Table 4. Forbidden gap of some solids
Material	Eg (eV)
TaS3	0.14
SrGa2S4	4.4
ZnBaOS	3.9
Bi2Te1.584S1.416	0.2
NiPS3	1.6
NaSbS2	1.73